Bandgap
- Ag2CdGeS4: 2.32 eV
- RbAgSe4: 1.58 eV
- Ag5Cd8: 0 eV
- AgTlTe2: 0.6 eV
- AgInGeSe4: 1.58 eV
- RbZnAgS2: 2.05 eV